Bandgap
- CdCNi3: 0 eV
- NiC2(SN)2: 2.5 eV